Laboratory data

formula	vacancy formation energy (experimental) [eV]
W (Im-3m, give or take 0.39, from 300 to 3,633 K, by positron annihilation)	3.76